SrO's band gap is 5.8 eV.

Consider LaBiSSeO, which has a band gap of around 0.5 eV.

Ba₃Y₄O₉ is an insulator whose band gap is 5.59 eV.

Consider Pb₂BO₃Br, which has a band gap of 3.33 eV.

The band gap is 3.7 eV in KNb₃O₈, against 1.5 eV in CuFeO₂.

It takes 0.5 eV to lift an electron across the band gap of K₂V₃O₈.

Take the band gap of NaTaO₃ to be around 4.0 eV.

Sr₃Ti₂O₅F₄ is characterized by a band gap of about 3.51 eV.

Dy₂O₂Bi is a metal, with no band gap.